InS's gap is about 1.9 eV.

The gap of CsIn0.33W1.67O6 is around 3.5 eV.

It takes 1.98 eV to lift an electron across the gap of CaIn2S4.

AgIn2 is a metallic conductor, and has no gap.